What is the gap of EuZrS3? It is about 1.09 eV.

For Rb2Hg3Sn2S8, the gap is around 2.4 eV.

PbGeS3 possesses a gap of approximately 2.57 eV.

CeTmS3 is characterized by a gap of 1.3 eV.

CuBiS2 is a semiconductor whose gap is about 1.65 eV.

The gap in vanadium tetrasulfide (VS4) amounts to 1.0 eV.

The conduction band of PbTe0.6Se0.35S0.05 lies 0.31 eV above its valence band.

Another example is NaAsS2, with a gap of around 2.23 eV.

NaInS0.5Se1.5 is a semiconductor. Its gap is approximately 2.48 eV.

It takes 1.6 eV to lift an electron across the gap of palladium monosulfide.